The band gap of Cd0.2945Hg0.7055Te (0.22 eV) is narrower than that of mercury thiogallate (2.84 eV). Take the band gap of HgI2 (tetragonal) to be approximately 2.13 eV. CaHg3 has a band gap of 0 eV. It is a metal. Hg3Se2Br2 has a 2.22 eV band gap. The band gap of Hg2Na is 0 eV, as it is metallic.